| Material | Bandgap (eV) |
|---|---|
| CsInSe2 | 2.81 |
| Na3InP2 | 1.37 |
| In3Ir | 0 |
| PuPt2In7 | 0 |
| AuIn5Te8 | 0.77 |
| Sr2TaInO6 | 3.84 |
| Cd3In2Te6 | 1.16 |
| InGaS3 | 2.73 |
| YbInCu4 | 0 |
| GaInO3 | 3.3 |